| Compound | Energy gap (eV) |
|---|---|
| Rb2SnBr5.5I0.5 | 2.29 |
| CsPb2Cl0.93Br4.07 | 3.88 |
| Cs3Sb2Br9 | 2.36 |
| Cs4PbBr6 | 3.9 |
| CsSnBr2.01Cl0.99 | 2.1 |
| Te2Br | 0.6 |